Measured properties

compound, source, unit cell
LaSb (Fm-3m), measured, "a = 6.49 Å, 34.17 Å³ per atom"
CaW0.21Mo0.79O4 (I41/a), measured, "a = 5.227 Å, c = 11.409 Å"